| Compound | Energy gap (eV) |
|---|---|
| OsV3 | 0 |
| CaV2O4 | 0.07 |
| ZnV2O6 | 2.09 |
| Ca5Mg4(VO4)6 | 2.59 |
| PbTa2V2O11 | 2.24 |
| VB2 | 0 |
| ScV0.3P0.7O4 | 3.94 |
| V3Ga | 0 |
| Rb2LiVO4 | 3.8 |
| PrV2Al20 | 0 |